EuAuSb has a band gap of 0 eV. It is a metal.

ScAu has a band gap of 0 eV. It is a metal.